Li2CdSnSe4 possesses a band gap of 2.2 eV. CdGa2O4 (E_g = 3.5 eV) is a wide-gap material. CdTl2SnSe4 is a semiconductor whose band gap is about 1.39 eV. With a band gap of 3.6 eV, Li4CdGe2S7 is a wide-gap material. CdCl2's band gap is approximately 6.4 eV. The band gap of Cd3PCl3 is 2.7 eV.